Experimental results

As measured, SiO2 (P42/mnm, 298.15 K) is found to have a heat capacity of 43 J/(mol K).
Rb (Im-3m, 298.15 K) was studied experimentally, and its heat capacity equals 31 J/(mol K).
As measured, C9H6CrO3 (P21/m, 298.15 K) is found to have a heat capacity of 238 J/(mol K).
As measured, MoPb2O5 (C2/m, powder, 298.15 K) is found to have a heat capacity of 172 J/(mol K).
As measured, La3Ga5SiO14 (P321, 300 K) is found to have a heat capacity of 458 J/(mol K).
As measured, Ca4LaB3O10 (Cm, 300 K) is found to have a heat capacity of 308 J/(mol K).
As measured, Ce3TiSb5 (P63/mcm, 300 K) is found to have a heat capacity of 224 J/(mol K).
As measured, USb2 (P4/nmm, 298.15 K) is found to have a heat capacity of 80 J/(mol K).
Sr2VO4 (I4/mmm, 280.4 K) was studied experimentally, and its heat capacity equals 158 J/(mol K).
As measured, CsHF2 (I4/mcm, 298.15 K) is found to have a heat capacity of 87 J/(mol K).
As measured, Cu0.665Zn0.335 (Fm-3m, 303.52 K) is found to have a heat capacity of 25 J/(mol K).
UO3 (Fddd, 298.15 K) was studied experimentally, and its heat capacity equals 82 J/(mol K).
As measured, Bi2O3 (P21/c, 298.15 K) is found to have a heat capacity of 114 J/(mol K).
As measured, CaO (Fm-3m, 298.15 K) is found to have a heat capacity of 42 J/(mol K).
Cr7C3 (Pnma, 298 K) was studied experimentally, and its heat capacity equals 209 J/(mol K).
CaCu1.7As2 (I4/mmm, 300 K) was studied experimentally, and its heat capacity equals 116 J/(mol K).
As measured, ZnO (P63mc, 300 K) is found to have a heat capacity of 41 J/(mol K).
Os (P63/mmc, 298.15 K) was studied experimentally, and its heat capacity equals 25 J/(mol K).
Eu (Im-3m, polycrystal, 298.15 K) was studied experimentally, and its heat capacity equals 27 J/(mol K).
Y3Al5O12 (Ia-3d, 295 K) was studied experimentally, and its heat capacity equals 358 J/(mol K).
Dy2O3 (Ia-3, 298.15 K) was studied experimentally, and its heat capacity equals 116 J/(mol K).
Zn4Si2H4O10 (Imm2, powder, 298.15 K) was studied experimentally, and its heat capacity equals 324 J/(mol K).
RuS2 (Pa-3, powder, 298.15 K) was studied experimentally, and its heat capacity equals 61 J/(mol K).
As measured, CoS0.89 (Fm-3m, 298.15 K) is found to have a heat capacity of 43 J/(mol K).
CdO (Fm-3m, 300 K) was studied experimentally, and its heat capacity equals 44 J/(mol K).
As measured, GdCl3 (P63/m, 298 K) is found to have a heat capacity of 98 J/(mol K).
As measured, BN (P63/mmc, 298.15 K) is found to have a heat capacity of 20 J/(mol K).
As measured, Cu0.75Au0.25 (Pm-3m, 298.15 K) is found to have a heat capacity of 24 J/(mol K).
CH4N2O (P-421m, 298.15 K) was studied experimentally, and its heat capacity equals 93 J/(mol K).
As measured, Sm2CuO4 (I4/mmm, polycrystal, 298 K) is found to have a heat capacity of 158 J/(mol K).
As measured, Na (Im-3m, 298.15 K) is found to have a heat capacity of 28 J/(mol K).
FeCr2O4 (Fd-3m, powder, 298.15 K) was studied experimentally, and its heat capacity equals 134 J/(mol K).